Measured properties

UAu2Si2 (I4/mmm): change of the spontaneous magnetic moment per formula unit with hydrostatic pressure (up to 1 GPa) | experimental | value -0.019 muB/GPa